Li4MgGe2S7 is a wide-gap material with a band gap of about 4.12 eV. What is the band gap of MgNi3C? It has none, as it is a metal. For MgYb2S4, Eg = 2.5 eV. Eg(LiMgP0.83V0.17O4) = 3.9 eV.